Table 9. Band gap of some solids
Material	Eg (eV)
Ba2ThS6	2.46
NaInS0.5Se1.5	2.48
Rh2S3	0.8
Pb5S2I6	1.8